- Pr2NiO4 (P42/ncm, powder, for Pr): ordered moment (experimental) 1.28 μB